Table 8. Band gap of some solids
Material	Eg (eV)
K6CdTe4	2.51
KBiSe2 (alloy)	0.84
KEuSiS4	1.72
KH2PO4	7.0